UAuCu₄ is a metallic conductor, and has no bandgap. The bandgap of UCu₂Si₂ is 0 eV, as it is metallic. What is the bandgap of C₂RhU₂? It has none, as it is a metal. UAu₂Al is a metal, with no bandgap. Ni₂SnU₂ is metallic, so its bandgap is 0 eV. U₃Si is metallic, so its bandgap is 0 eV.